Tungstic oxide (WO₃) has a band gap of 2.7 eV. Consider Bi₄MoWO₁₂, which has a band gap of 2.59 eV. Nd₃WO₆Cl₃ is known to have a band gap of about 3.66 eV. The accepted value for the band gap of tungsten(IV) selenide (WSe₂) is 1.2 eV. Magnesium tungsten oxide (MgWO₄) exhibits a band gap of 4.06 eV. For copper tungsten sulfide (Cu₂WS₄), Eg = 2.1 eV.